Q: What unit cell has been measured for Zn2NBr (Pna21)?
A: c = 6.086 Å.

Task: give the experimental result for Fe2Te2H6SO13 (Pna21).
Answer: unit cell a = 14.268 Å, b = 7.875 Å, c = 9.697 Å, 11.35 Å³ per atom

Q: What unit cell has been measured for LiCaFeF6 (P-31c, powder)?
A: a = 5.128 Å, c = 9.76 Å.

Task: give the experimental result for Cu2ZnSnS4 (I-4).
Answer: unit cell a = 5.455 Å, c = 10.88 Å

Q: What unit cell has been measured for CsBi4Te6 (C2/m, 293 K)?
A: 36.49 Å³ per atom.

Task: give the experimental result for H6C4S2N4O3 (P-1, 100 K).
Answer: unit cell 10.81 Å³ per atom

Q: What unit cell has been measured for LaFe1.8As2 (I4/mmm, 295 K)?
A: a = 4.003 Å, c = 11.014 Å.

Task: give the experimental result for MgCN2 (R-3m, powder).
Answer: unit cell a = 3.273 Å, c = 14.128 Å

Q: What unit cell has been measured for CeCr2Si2C (P4/mmm)?
A: a = 4.014 Å, c = 5.287 Å, 14.20 Å³ per atom.

Task: give the experimental result for RbScB4H16 (Pbcm, 293 K).
Answer: unit cell a = 7.651 Å, b = 11.182 Å, c = 11.244 Å, 10.93 Å³ per atom

Task: give the experimental result for TaCrP (Pnma, powder).
Answer: unit cell a = 6.234 Å, b = 3.503 Å, c = 7.377 Å

Task: give the experimental result for SrCo2Ge2 (I4/mmm, polycrystal).
Answer: unit cell a = 4.075 Å, c = 10.681 Å